The energy gap is 0.7 eV for SnO, 2.75 eV for Bi₂Sn₂O₇, 4.0 eV for LiNbO₃, 4.74 eV for Ni₃(PO₄)₂, 1.07 eV for LaOMnAs and 1.5 eV for CaCuO₂.